HfO2 is known to have a forbidden gap of around 5.8 eV. Consider CaTa2O6, which has a forbidden gap of 4.0 eV. K4Nb6O17 is a wide-gap material. Its forbidden gap is approximately 3.3 eV. What is the forbidden gap of K2Ti4O9? It is approximately 3.54 eV. AgAl0.2Ga0.8O2 (E_g = 2.31 eV) is a semiconductor. For BiMn2O5, the forbidden gap is about 1.2 eV.